Band-gap energy
- GaP0.2As0.8: 1.65 eV
- ThGa2: 0 eV
- Cu0.11Li0.89GaO2: 3.0 eV
- NbNi2Ga: 0 eV